Table 7. Bandgap of some solids
Material	E_g (eV)
KSbP2S6	2.9
CeOs4P12	0.3
BaNi2P2	0
Eu3InP3	0.5